The band-gap energy is 1.49 eV for Nb3Se5Cl7, 2.95 eV for Pb3Nb4O13, 3.55 eV for BaNb2P2O11 and 0 eV for Nb5GaSn2.